Tm(IO3)3 is a wide-gap material. Its band gap is 4.1 eV.

For Pb2.8SBr1.8I1.9, the band gap is 2.29 eV.

Sn(IO3)4's band gap is around 3.96 eV.

Cs2PbI2Cl2 is a wide-gap material. Its band gap is 3.04 eV.

TlI exhibits a band gap of 2.8 eV.

For LiI, $E_g$ = 6.1 eV.

La2IOs2 is a metal ($E_g$ = 0 eV).

Take the band gap of Cs3Cu2I5 to be about 3.8 eV.

The band gap of I (1.3 eV) is narrower than that of InI3 (P21/c) (2.71 eV).